Table 9. Band gap of some solids
Material	$E_g$ (eV)
CrB	0
ZnCr2Se4	1.28
YCrB4	0.2
Bi2CrO6	2.05
La2CrO6	2.39
Cr2O3	3.4
NdCrO3	3.1
CrFeAs	0
Cr2B5	0
CsZnErTe3	2.12